Band gap
- AuTeI: 0.9 eV
- GST: 0.5 eV
- Pr₂TeO₂: 2.6 eV
- TlFeTe₂: 0.42 eV
- PbBi₄Te₇: 0.2 eV
- Tl₂TeI₆: 1.47 eV
- Sc₆FeTe₂: 0 eV
- AgIn₅Te₈ (alloy): 0.99 eV
- ytterbium(II) telluride (YbTe): 1.8 eV
- Ag₈GeTe₆: 0.43 eV